The forbidden gap of UAsS is 0 eV, as it is metallic. What is the forbidden gap of LaCoAsO? It has none, as it is a metal. E_g(CsEuAsS3) = 2.0 eV. NiAs has a forbidden gap of 0 eV. It is a metal. GaAs exhibits a forbidden gap of 1.42 eV. Take the forbidden gap of As to be around 0.3 eV. GaP0.5As0.5 is a semiconductor. Its forbidden gap is around 2.03 eV. With a forbidden gap of 1.45 eV, SiAs is a semiconductor. The conduction band of RbZn4As3 lies around 0.58 eV above its valence band. The accepted value for the forbidden gap of CaAs3 is 0.17 eV.